Researchers measured C4H7O3N3 (P21/c, 293 K) and found that its unit cell is 8.67 Å³ per atom.

Researchers measured Ba3SnO (Pm-3m, 295 K) and found that its unit cell is a = 5.444 Å.

When YSi1.67 (P6/mmm) is measured, the unit cell is a = 3.841 Å, c = 4.143 Å.

When ZrOsP (P-62m, powder) is measured, the unit cell is a = 6.46 Å, c = 3.842 Å.

Researchers measured SrAlSi (P6/mmm) and found that its unit cell is a = 4.247 Å.

Researchers measured NaZr2ZnF11 (C2/m) and found that its unit cell is a = 9.025 Å, b = 6.695 Å, c = 7.721 Å.

Researchers measured H3C4Br3N2 (P-1, 173 K) and found that its unit cell is 15.91 Å³ per atom.

When ZnCu2SiS4 (Pmn21, 296 K) is measured, the unit cell is a = 7.437 Å, b = 6.4 Å, c = 6.139 Å.

When LaSrMnO4 (I4/mmm, 295 K) is measured, the unit cell is a = 3.796 Å, c = 13.18 Å.

When PrH12N3O15 (P-1, 100 K) is measured, the unit cell is 10.11 Å³ per atom.

When YTiFe11 (I4/mmm) is measured, the unit cell is c = 4.789 Å.

Researchers measured SbPH9C4SCl2O3F3 (P21/c, 193 K) and found that its unit cell is 13.84 Å³ per atom.